The energy gap of In₂FeS₄ (1.38 eV) is narrower than that of Fe₂SiS₄ (1.54 eV). It takes 3.2 eV to lift an electron across the energy gap of FeC₂(SN)₂. The energy gap of FeSn is 0 eV, as it is metallic. The energy gap of Fe₅Si₃ is 0 eV, as it is metallic. PrSF possesses an energy gap of 2.6 eV. The accepted value for the energy gap of KCaF₃ is around 10.86 eV. The energy gap of SmSF is 2.53 eV. CsF exhibits an energy gap of approximately 9.9 eV. AgF₂ has an energy gap of 2.2 eV.